AlN (P63mc, 300 K) by measurement -> elastic constant C13 98.9 GPa
Ca3TaGa3(SiO7)2 (P321) by measurement -> elastic constant C13 85.5 GPa
Mg2SiO4 (Imma) by measurement -> elastic constant C13 95.2 GPa
MgCO3 (R-3c) by measurement -> elastic constant C13 59.6 GPa